RbZnAgS₂ is known to have a band gap of 2.05 eV.

For RbH₃(SeO₃)₂, the band gap is 4.84 eV.

RbHgSbSe₃ is a semiconductor whose band gap is approximately 1.75 eV.

The band gap of RbHg is 0 eV, as it is metallic.

Another example is Rb₆(PS₅)(P₂S₁₀), with a band gap of about 2.3 eV.

Consider RbCuZrSe₃, which has a band gap of 0.95 eV.

For rubidium germanium bromide (RbGeBr₃), Eg = 2.74 eV.

Eg(Rb₄GeP₄Se₁₂) = 2.0 eV.

Rb₇Sb₃Cl₁₆ is characterized by a band gap of 3.27 eV.

Plutonium beryllide has no band gap: it is a metal.